Measured properties

- BaLi2SnSe4 (I-42m, powder): band gap (lab-measured) 2.18 eV
- ZnAs2 (P21/c, monoclinic, exciton optical spectroscopy): band gap (lab-measured) 1.05 eV
- MgSiP2 (I-42d): band gap (lab-measured) 2.2 eV
- SrTaNO2 (I4/mcm, film, 200 nm, transmittance and reflectance): band gap (lab-measured) 2.4 eV